Ruthenium dioxide is a metal ($E_g$ = 0 eV).

For Ru₇B₃, the gap is zero.

CeRuSi₃ has a gap of 0 eV. It is a metal.

RuPAs exhibits a gap of around 0.8 eV.

URuGa has no gap: it is a metal.

RuTi has no gap: it is a metal.

URu₂Si₂ has no gap: it is a metal.

LaRu₄Sb₁₂ is a metal ($E_g$ = 0 eV).

PuRu₂ is metallic, so its gap is 0 eV.

Ruthenium diantimonide (RuSb₂)'s gap is 0.3 eV.